Researchers measured GaMo4Se8 (F-43m, 100 K) and found that its unit cell is a = 10.165 Å, 20.20 Å³ per atom.
Researchers measured S (Fddd) and found that its unit cell is a = 10.48 Å, b = 12.92 Å, c = 24.55 Å, 25.97 Å³ per atom.
When C8H7N3O3S (P-1, 295 K) is measured, the unit cell is 10.71 Å³ per atom.
Researchers measured GdPt3 (Pm-3m) and found that its unit cell is a = 4.091 Å, 17.12 Å³ per atom.
Researchers measured SrNiO2 (Cmcm) and found that its unit cell is a = 3.581 Å, b = 16.362 Å, c = 3.915 Å, 14.34 Å³ per atom.
Researchers measured NaV2AgO4F4 (P2/c, 100 K) and found that its unit cell is 12.42 Å³ per atom.
Researchers measured RbH (Fm-3m, 298 K) and found that its unit cell is a = 6.026 Å, 27.35 Å³ per atom.
Researchers measured Ba2LiAlGe2 (P4/nmm, PbFCl type, tetragonal, 200 K) and found that its unit cell is a = 4.596 Å, c = 7.582 Å.
Researchers measured NaH (Fm-3m, powder, 300 K) and found that its unit cell is a = 4.881 Å.
When BaZnBi2 (I4/mmm) is measured, the unit cell is a = 4.86 Å, c = 21.99 Å.
Researchers measured Nd2Zn6Ge3 (P-62m) and found that its unit cell is a = 7.638 Å, c = 4.082 Å, 18.75 Å³ per atom.
Researchers measured B4C (R-3m) and found that its unit cell is a = 5.606 Å, c = 12.087 Å.
When C4H2ClS4 (C2/m, 293 K) is measured, the unit cell is 16.97 Å³ per atom.
When SrMgUH24C3O23 (P21/m) is measured, the unit cell is 9.97 Å³ per atom.
When Sr9Cr5O18 (Cmc21) is measured, the unit cell is a = 30.076 Å, b = 5.401 Å, c = 10.796 Å, 13.70 Å³ per atom.
When SrAu1.4Sn2.6 (I4/mmm) is measured, the unit cell is a = 4.645 Å, c = 11.403 Å.
When CsGdMnSe3 (Cmcm, 153 K) is measured, the unit cell is a = 4.236 Å, b = 15.761 Å, c = 11.138 Å, 30.98 Å³ per atom.
Researchers measured GaFeO3 (R3c) and found that its unit cell is a = 5.025 Å, c = 13.606 Å.
When Ti0.974Zr0.102Al0.924 (P4/mmm) is measured, the unit cell is c = 4.09 Å.
Researchers measured Ca0.99Mg0.01TiO3 (Pnma) and found that its unit cell is c = 5.384 Å.
When TlAsH2F10 (P21/c, 200 K) is measured, the unit cell is 12.52 Å³ per atom.
When RbMgCO3F (P-62m) is measured, the unit cell is a = 9.016 Å, c = 3.94 Å.
Researchers measured CaCu3Ti4O12 (Im-3, powder, cubic A-site-ordered perovskite, 290 K) and found that its unit cell is a = 7.391 Å.
Researchers measured C11H4O3S2 (P21, 173 K) and found that its unit cell is 12.20 Å³ per atom.
When Au (Fm-3m) is measured, the unit cell is a = 4.078 Å, 16.96 Å³ per atom.
Researchers measured Na2Cu7Se4Cl4O14 (P-1, 293 K) and found that its unit cell is 15.14 Å³ per atom.
Researchers measured KVF6 (R-3, powder) and found that its unit cell is a = 7.38 Å.
When C9H4S2 (P21/c, 296 K) is measured, the unit cell is 11.50 Å³ per atom.
When ZnFe1.4Ga0.6O4 (Fd-3m) is measured, the unit cell is a = 8.418 Å.
When K2PtCl6 (Fm-3m) is measured, the unit cell is a = 9.64 Å, 24.88 Å³ per atom.
Researchers measured SiO2 (P43212) and found that its unit cell is a = 7.464 Å, c = 8.62 Å.
When Cr3B7BrO13 (F-43c) is measured, the unit cell is a = 12.134 Å, 9.30 Å³ per atom.